Experimental results

Q: What Debye temperature has been measured for ZnCu (Pm-3m, elastic)?
A: 288 K.

Task: give the experimental result for TiPd2Sn (I4/mmm, polycrystal, calorimetric).
Answer: Debye temperature 237 K

Q: What Debye temperature has been measured for Cr2B (Fddd, Cr2B intermetallic, calorimetric)?
A: 804 K.

Q: What Debye temperature has been measured for LaO (Fm-3m, polycrystal, calorimetric)?
A: 305 K.

Task: give the experimental result for La2AlNi9 (P6/mmm, elastic, 3 K).
Answer: Debye temperature 370 K

Q: What Debye temperature has been measured for KMgBi (P4/nmm, calorimetric)?
A: 212 K.

Task: give the experimental result for RbOs2O6 (Fd-3m, powder, beta-pyrochlore, calorimetric, 1 K).
Answer: Debye temperature 230 K

Q: What Debye temperature has been measured for CaF2 (Fm-3m, elastic)?
A: 513.6 K.

Q: What Debye temperature has been measured for LuGeAu (P63mc, calorimetric)?
A: 247 K.

Q: What Debye temperature has been measured for YV2Al20 (Fd-3m, ceramic, CeCr2Al20-type cubic, calorimetric)?
A: 516 K.

Task: give the experimental result for La2Ni2In (P4/mbm, tetragonal Mo2FeB2 type, calorimetric).
Answer: Debye temperature 226 K

Q: What Debye temperature has been measured for LaRu2B2 (F222, ceramic, LaRu2B2-type orthorhombic, calorimetric)?
A: 343 K.

Q: What Debye temperature has been measured for Th (Fm-3m)?
A: 160 K.

Q: What Debye temperature has been measured for Ir0.90Sb0.84Se (P213, calorimetric)?
A: 288 K.

Task: give the experimental result for Mg2Si (Fm-3m, elastic).
Answer: Debye temperature 570 K

Task: give the experimental result for LaCu0.97Sb2 (P4/nmm, tetragonal HfCuSi2-type, calorimetric).
Answer: Debye temperature 231 K

Q: What Debye temperature has been measured for CoTe2 (Pnnm, from heat capacity below 7 K, on a single crystal)?
A: 273 K.

Q: What Debye temperature has been measured for Ti7Nb3 (Im-3m, calorimetric)?
A: 233 K.

Q: What Debye temperature has been measured for La3Pd20As6 (Fm-3m, polycrystal, calorimetric)?
A: 226 K.

Task: give the experimental result for Ni2SiO4 (Pnma, elastic).
Answer: Debye temperature 615 K

Q: What Debye temperature has been measured for Ni6W6C (Fd-3m, calorimetric)?
A: 407 K.

Task: give the experimental result for MnPtSi (Pnma, orthorhombic TiNiSi-type, calorimetric).
Answer: Debye temperature 314 K

Q: What Debye temperature has been measured for RuSb2 (Pnnm, calorimetric)?
A: 359 K.

Task: give the experimental result for Ba0.35K0.65SbO3 (Pm-3m, calorimetric).
Answer: Debye temperature 535 K

Q: What Debye temperature has been measured for NbTaTiV (Im-3m, calorimetric)?
A: 266 K.

Q: What Debye temperature has been measured for Au2Bi (Fd-3m, cubic Laves phase, calorimetric)?
A: 153 K.

Q: What Debye temperature has been measured for LiI (Fm-3m, calorimetric)?
A: 200.5 K.

Q: What Debye temperature has been measured for Ir0.58Rh0.36Se2 (Pa-3, pyrite, cation deficient, calorimetric)?
A: 242 K.

Task: give the experimental result for Al2SiO5 (Pnma, elastic).
Answer: Debye temperature 809 K

Task: give the experimental result for BaMn0.4Fe1.6As2 (I4/mmm, calorimetric).
Answer: Debye temperature 265 K

Task: give the experimental result for YPtBi (F-43m, calorimetric).
Answer: Debye temperature 222 K

Q: What Debye temperature has been measured for Nb2TiMo (Im-3m, calorimetric)?
A: 322 K.